CeNi5 is a metal, with no band gap.

For CeIn3, the band gap is zero.

Cerium diantimonide is a metal, with no band gap.

CeAl4Ni has a band gap of 0 eV. It is a metal.

Consider CeErS3, which has a band gap of approximately 1.3 eV.

E_g(cerium niobate) = 3.25 eV.

Dicerium trisulfide has a band gap of 2.0 eV.

K2Ce(PO4)2 is a semiconductor. Its band gap is around 2.46 eV.

For CeMg2Cu9, the band gap is zero.

E_g(CeFe4P12) = 0.13 eV.